Table 2. Band gap of some solids
Material	Eg (eV)
Li₂CdSnSe₄	2.2
Li₃InP₂	1.99